{"formula": "Cu2CoSnS2Se2 (I-42m, stannite)", "source": "measured", "unit cell": "a = 5.535 Å, c = 11.06 Å"}
{"formula": "C9H5BrNO2 (P21/c, 293 K)", "source": "measured", "unit cell": "11.87 Å³ per atom"}
{"formula": "PrCuZnAs2 (P-3m1)", "source": "measured", "unit cell": "a = 4.174 Å, c = 6.823 Å"}
{"formula": "Gd(FeB)2 (I4/mmm)", "source": "measured", "unit cell": "a = 3.558 Å, c = 9.507 Å"}
{"formula": "KPtF6 (R-3, 100 K)", "source": "measured", "unit cell": "a = 7.41 Å"}
{"formula": "Sr0.94Fe4Sb12.08 (Im-3)", "source": "measured", "unit cell": "a = 9.181 Å"}
{"formula": "CuSb6H6C2S10N (P21/c, 298 K)", "source": "measured", "unit cell": "18.46 Å³ per atom"}
{"formula": "LiGaO2 (Pna21, orthorhombic wurtzite-like, Pna21 setting, 300 K)", "source": "measured", "unit cell": "a = 5.402 Å, b = 6.372 Å, c = 5.007 Å"}
{"formula": "La5Ge3Cr (P63/mcm)", "source": "measured", "unit cell": "a = 9.004 Å, c = 7.105 Å"}
{"formula": "BaBiAu (P63/mmc)", "source": "measured", "unit cell": "a = 4.886 Å, c = 9.241 Å, 31.84 Å³ per atom"}
{"formula": "Tm2FeAl4Ge2 (I4/mmm, polycrystal)", "source": "measured", "unit cell": "c = 19.422 Å"}
{"formula": "NaCoF3 (Pnma, powder)", "source": "measured", "unit cell": "c = 5.424 Å"}
{"formula": "GdFe2 (Fd-3m, powder)", "source": "measured", "unit cell": "a = 7.393 Å"}
{"formula": "LaRhAsO (P4/nmm)", "source": "measured", "unit cell": "c = 8.469 Å"}
{"formula": "CoV2O6 (P-1, powder)", "source": "measured", "unit cell": "a = 4.807 Å"}
{"formula": "Zr0.8692Sc0.1308O1.9346 (P42/nmc, nanostructure)", "source": "measured", "unit cell": "c = 5.096 Å"}